| compound | unit cell, measured |
|---|---|
| C6HON2S4 (Fdd2, 296 K) | a = 27.88 Å, b = 31.25 Å, c = 4 Å, 15.6 Å³ per atom |
| UH3C5N2O5 (Pca21, 293 K) | a = 13.55 Å, b = 6.6 Å, c = 8.34 Å, 11.7 Å³ per atom |
| AlHO2 (Pnma) | a = 9.43 Å, b = 2.85 Å, c = 4.4 Å, 7.4 Å³ per atom |
| LaIn4Ni (Cmcm) | a = 4.48 Å, b = 16.89 Å, c = 7.22 Å, 22.8 Å³ per atom |
| SbH6N2F5 (Pnma, 293 K) | a = 5.65 Å, b = 12.88 Å, c = 7.04 Å, 9.1 Å³ per atom |
| BaNaZrF7 (Pnma, 293 K) | a = 9.12 Å, b = 5.56 Å, c = 11.24 Å, 14.2 Å³ per atom |
| C10H10ClNO2 (P-1, 100 K) | 10.0 Å³ per atom |
| Sc0.78Nb0.22Fe2 (P63/mmc, 300 K) | a = 4.95 Å, c = 8.08 Å |
| Nb2CuO6 (Pbcn) | a = 14.1 Å, b = 5.61 Å, c = 5.12 Å, 11.3 Å³ per atom |
| C10H9Cl2NO5 (P21/c, 180 K) | a = 7.73 Å, b = 19.38 Å, c = 15.25 Å |
| Au (Fm-3m, nanostructure) | a = 4.07 Å |
| Ti1.9924Sc0.0076O3 (R-3c) | a = 5.16 Å, c = 13.62 Å |
| SmAgSb2 (P4/nmm, polycrystal) | a = 4.31 Å, c = 10.55 Å |
| Ca2SrFe2O5Cu2S2 (I4/mmm, 300 K) | a = 3.88 Å, c = 25.6 Å |
| RhSbO4 (P42/mnm) | c = 3.11 Å |
| Te3As2S3F12 (P21/c) | 19.0 Å³ per atom |
| ZnCu2GeSe4 (I-4) | a = 5.61 Å |
| CaSO4 (Cmcm, powder, 295 K) | a = 7 Å |
| BaBe2Si2O7 (Pnma) | a = 9.82 Å, b = 11.67 Å, c = 4.69 Å, 11.2 Å³ per atom |
| GaTe (P63/mmc, film, 15.1 nm) | c = 16.61 Å |
| KC8 (Fddd, face-centred orthorhombic stage-1 KC8) | a = 4.96 Å |
| CoPt3 (Pm-3m) | a = 3.83 Å, 14.1 Å³ per atom |
| Na3CoN6O12 (R-3, 10 K) | a = 7.77 Å, c = 14.76 Å, 11.7 Å³ per atom |
| MoTe2 (P63/mmc, powder, 2H hexagonal, 300 K) | a = 3.52 Å, c = 13.96 Å |